The band gap of CsBiGeS4 (2.28 eV) is narrower than that of CdAg2(PS3)2 (2.49 eV).

For CdGa2S2Se2, Eg = 2.67 eV.

Going from RbCu2VS4 to Ag5SbS4, the band gap rises from 1.45 eV to 1.6 eV.

Li2In2GeS6 exhibits a band gap of around 3.45 eV.